Table 6. Band-gap energy of some solids
Material	E_g (eV)
LaMo6Se8	0
TlInSe2	1.21
Sr0.25Pb1.75GeSe4	1.45
Gd4O4Se3	1.46
RbHgSbSe3	1.75
IrSe2	1.0
Tl2In2SeS3	2.19
SnS0.1Se0.9	0.86
SnS1.25Se0.75	1.71
CsCuPSe3	2.44